Some typical values of the forbidden gap are 4.3 eV for KGd(WO4)2, 2.6 eV for K3Rb3Zn4Sn3Se13, 2.3 eV for K2Cu2GeS4, 1.4 eV for KZrCuS3, 4.94 eV for K2HC3N3O3 and 2.3 eV for KBiP2S6.